As measured, Si (Fd-3m, light holes) is found to have a hole mass of 0.16 m_e. ZnSnAs2 (I-42d, 296 K) was studied experimentally, and its hole mass equals 0.43 m_e. As measured, TiS3 (P21/m, along b) is found to have a hole mass of 0.95 m_e. P (Cmce, orthorhombic black phosphorus, along c, 300 K) was studied experimentally, and its hole mass equals 0.065 m_e. As measured, CuGaTe2 (I-42d, powder, 300 K) is found to have a hole mass of 0.65 m_e. As measured, GaSe (P63mc, 6-layer polytype, film, 1 layer, in the basal plane, 100 K) is found to have a hole mass of 1.6 m_e. As measured, SnSe (Pnma, orthorhombic Pnma (low-temperature phase), along c, 20 K) is found to have a hole mass of 0.13 m_e. Pb0.72Sn0.28Se (Fm-3m, 4.2 K) was studied experimentally, and its hole mass equals 0.042 m_e.